CrSbS3 is a semiconductor with a band gap of around 0.9 eV. Consider RuS2, which has a band gap of 1.3 eV.